What is the band gap of CuGaS₂? It is 2.43 eV. Pb3.0SBr1.2I2.8 (E_g = 2.26 eV) is a semiconductor. For NbS₂, the band gap is zero. The band gap in Li₂SrGeS₄ amounts to approximately 3.75 eV. Take the band gap of Rb₂Sn₄S₉ to be 2.56 eV. The accepted value for the band gap of NaZrCuS₃ is 1.4 eV.